Bandgap
- Cs2NaY0.997Ce0.003Br6: 6.16 eV
- Cs2Sb2Sn3S10: 2.34 eV
- Cs2Sn0.25Ti0.75Br6: 1.81 eV
- CsSc(SeO3)2: 5.2 eV